Measurements on Tb3FeGaS7 (P63, powder) yield a unit cell of c = 6.09 Å.
Measurements on Na2CaC2O6 (Pbca, 296 K) yield a unit cell of a = 8.747 Å, b = 12.227 Å, c = 10.041 Å, 12.20 Å³ per atom.
Measurements on Co3H8C2S2O10 (P21/c, 298 K) yield a unit cell of 9.55 Å³ per atom.
By experiment, one obtains for TiNi2In (Fm-3m) a unit cell of a = 6.098 Å.
Measurements on Ba2MgWO6 (Fm-3m, 100 K) yield a unit cell of a = 8.101 Å.
Measurements on KAgCO3 (Ibca) yield a unit cell of a = 5.75 Å, b = 5.95 Å, c = 20.23 Å, 14.42 Å³ per atom.
Measurements on SnH7C3NO5F (P-1) yield a unit cell of 9.83 Å³ per atom.
By experiment, one obtains for ErPH5CO7 (P-1, 293 K) a unit cell of 10.39 Å³ per atom.
Measurements on AgIn2Te3I (F-43m) yield a unit cell of a = 6.274 Å.
By experiment, one obtains for Tb3Ir2Ge3 (Cmcm) a unit cell of a = 4.294 Å, b = 10.487 Å, c = 14.237 Å.
Measurements on NdMg (Pm-3m) yield a unit cell of a = 3.86 Å, 28.76 Å³ per atom.
Measurements on KAlP4O12 (C2/m, 296 K) yield a unit cell of 14.05 Å³ per atom.
By experiment, one obtains for C6H11O2N (P21/c, 293 K) a unit cell of 8.35 Å³ per atom.
By experiment, one obtains for AgNbO3 (Pmc21, powder, orthorhombic perovskite, 298 K) a unit cell of a = 15.648 Å, b = 5.552 Å, c = 5.609 Å.
Measurements on PdO2 (P42/mnm, powder) yield a unit cell of a = 4.483 Å, c = 3.101 Å.
By experiment, one obtains for NaMgF3 (Pnma) a unit cell of a = 5.492 Å, b = 7.674 Å, c = 5.365 Å, 11.31 Å³ per atom.